Values from experiment

In the laboratory, H4C3SN2O (P21/c, 128 K) shows a unit cell of 10.45 Å³ per atom.
In the laboratory, MnTl2GeTe4 (I-42m) shows a unit cell of a = 8.399 Å, c = 6.963 Å.
In the laboratory, LaZnB5O10 (P21/c, 295 K) shows a unit cell of 9.43 Å³ per atom.
In the laboratory, Nd0.8Gd0.2AlO3 (Pnma, 295 K) shows a unit cell of b = 7.486 Å.
According to lab measurements, H6PtN2Cl2 (P4/mnc, 293 K) has a unit cell of a = 8.978 Å, c = 6.458 Å, 11.83 Å³ per atom.
According to lab measurements, C4H7O4N3S (P21/c, 293 K) has a unit cell of 9.78 Å³ per atom.
In the laboratory, PH6CN3F6 (R-3m) shows a unit cell of a = 8.294 Å, c = 17.031 Å, 9.95 Å³ per atom.
In the laboratory, C5H6O4N2 (P21/c, 296 K) shows a unit cell of 8.76 Å³ per atom.
In the laboratory, KHo(MoO4)2 (Pbcn, orthorhombic layered, Pbcn setting, 273 K) shows a unit cell of a = 5.077 Å, b = 18.161 Å, c = 7.934 Å.
According to lab measurements, Mn2(PO4)F (C2/c, triplite (1b) type, monoclinic, C2/c setting) has a unit cell of a = 13.41 Å, b = 6.51 Å, c = 10.094 Å.
In the laboratory, Y4H9NO13 (P21) shows a unit cell of 10.11 Å³ per atom.
In the laboratory, Dy2InGe2 (P4/mbm, 120 K) shows a unit cell of a = 7.296 Å, c = 4.169 Å.